K2TeBr6 has a band gap of 2.17 eV.

The band gap in KI amounts to approximately 6.2 eV.